The valence and conduction bands of BaZn2As2 are separated by around 0.23 eV.

BaZnBi2 is a metal, with no gap.

BaCu13 is a metal ($E_g$ = 0 eV).

It takes 1.6 eV to lift an electron across the gap of Ba3Ta2Se9.

Take the gap of Ba2As2S4.8Se0.2 to be 1.92 eV.

The gap in Ba2AlSbS5 amounts to 2.57 eV.

Take the gap of BaZrN2 to be around 1.97 eV.

YBa2Cu3O6 ($E_g$ = 1.7 eV) is a semiconductor.

Ba2Mo15Se19 is metallic, so its gap is 0 eV.

Ba2ZnTeO6 has a gap of about 3.52 eV.